Eg(Rb7NbAs4) = 1.8 eV. Another example is Ag2Nb4O11, with a bandgap of 3.1 eV.